Laboratory data

formula	unit cell (measured)
Sb0.97Bi0.95S3.08 (Pnma, nanostructure)	a = 11.26 Å, b = 3.91 Å, c = 11.19 Å
Rh2CoSb (I4/mmm)	a = 4.04 Å, c = 7.08 Å
RbNpCuS3 (Cmcm, 100 K)	a = 3.96 Å, b = 14.37 Å, c = 10.22 Å
CaCO3 (R-3c)	a = 4.99 Å, c = 17.07 Å, 12.3 Å³ per atom
Ca10(PO4)6(OH)2 (P63/m, powder, hexagonal apatite)	a = 9.42 Å, c = 6.88 Å
Gd0.9Bi0.1FeO3 (Pnma)	b = 7.67 Å
CaFe2Si2 (I4/mmm, powder)	a = 3.94 Å
NiP2 (C2/c, 100 K)	a = 6.37 Å, b = 5.62 Å, c = 5.63 Å
YbPrSe3 (Cmcm)	a = 4.02 Å, b = 13.05 Å, c = 9.87 Å, 25.9 Å³ per atom
ScI3O9 (R-3)	a = 9.74 Å, c = 13.94 Å, 14.7 Å³ per atom
NdCo2P2 (I4/mmm, powder, 2 K)	a = 3.89 Å, c = 9.63 Å
H16PdC6S6N10 (P21/c, 123 K)	11.9 Å³ per atom
LaBO3 (P21/m)	12.9 Å³ per atom
Sr6Li23 (Fm-3m)	a = 14.88 Å, 28.4 Å³ per atom
PbSe (Fm-3m, powder)	a = 6.13 Å
Sb (Pm-3m)	a = 3.16 Å, 31.6 Å³ per atom